Sr3SiO possesses a forbidden gap of approximately 0.84 eV.

SmPt3Si has a forbidden gap of 0 eV. It is a metal.